NbO2F possesses a gap of 3.2 eV. For NaLa(WO4)2, Eg = 4.07 eV. The accepted value for the gap of Sr2ZnCu2(SeO)2 is about 2.16 eV. The gap is 7.7 eV in Al4SiO8, against 0.7 eV in SnO. Pb2MoO5 exhibits a gap of around 4.25 eV.